Laboratory data

RbErS2 (R-3m, 293 K) was studied experimentally, and its unit cell equals a = 4.026 Å, c = 22.802 Å, 26.67 Å³ per atom. As measured, Zr5Al2.4Si0.6 (P63/mcm) is found to have a unit cell of a = 8.146 Å, c = 5.671 Å. As measured, CsF (Fm-3m) is found to have a unit cell of a = 6.008 Å, 27.11 Å³ per atom. As measured, Sr6YScB6O18 (R-3) is found to have a unit cell of a = 12.284 Å, c = 9.268 Å, 12.62 Å³ per atom. As measured, Ge (Fd-3m, diamond cubic) is found to have a unit cell of a = 5.658 Å. As measured, B5H4CF2 (Pbcn, 153 K) is found to have a unit cell of a = 6.808 Å, b = 11.777 Å, c = 11.856 Å, 9.90 Å³ per atom. NbPd3 (Pmmn) was studied experimentally, and its unit cell equals a = 5.486 Å, b = 13.602 Å, c = 4.845 Å, 15.06 Å³ per atom. Bi2Pd (I4/mmm) was studied experimentally, and its unit cell equals a = 3.37 Å, c = 12.96 Å. PrSi2Ag2 (I4/mmm) was studied experimentally, and its unit cell equals a = 4.235 Å, c = 10.68 Å, 19.15 Å³ per atom. Ta2Mo2O11 (R-3m) was studied experimentally, and its unit cell equals a = 5.627 Å, c = 25.142 Å. As measured, Cr0.98Mo0.02Si2 (P6222, 90% dense) is found to have a unit cell of a = 4.433 Å, c = 6.369 Å. Rb2GeF6 (P-3m1) was studied experimentally, and its unit cell equals a = 5.82 Å, c = 4.79 Å, 15.61 Å³ per atom.